PrNi₂B₂C has a band gap of 0 eV. It is a metal.

What is the band gap of La₂NiO₄? It is 4.0 eV.